The gap of SrSi6N8 is 3.6 eV.

How wide is the gap in Ca2Si? It's 0.9 eV.

The gap of Mn3Si is 0 eV, as it is metallic.

The gap of NbSiAs is 0 eV, as it is metallic.

For Y2SiO5, the gap is about 6.69 eV.

Zn2SiO4 possesses a gap of about 5.4 eV.

Mg2Ge0.4Si0.6's gap is around 0.75 eV.

For LaSi2, the gap is zero.

Si is a semiconductor. Its gap is approximately 1.12 eV.

Take the gap of SiC (α) to be about 3.0 eV.